InAs0.66P0.34 is a semiconductor with a bandgap of 0.7 eV. RhAsSb is a narrow-gap material. Its bandgap is approximately 0.4 eV.